Band gap
- Sr0.97La0.03TiO3: 3.12 eV
- Sr2Cu(ClO)2: 2.0 eV
- Ba0.35Sr0.65Si2: 1.15 eV
- Sr3SiO: 0.84 eV